Iridium (Ir) has an energy gap of 0 eV. It is a metal.

CeIr2B2 is a metal (E_g = 0 eV).

Another example is IrSb2, with an energy gap of 0.98 eV.

Ir3La has an energy gap of 0 eV. It is a metal.